The forbidden gap of Ga0.938In0.062As0.059Sb0.941 is 0.64 eV. The forbidden gap of Gd₄Sb₃ is 0 eV, as it is metallic. The accepted value for the forbidden gap of Ge₈Sb₂Te₁₁ is around 0.58 eV. E_g(ruthenium diantimonide (RuSb₂)) = 0.3 eV.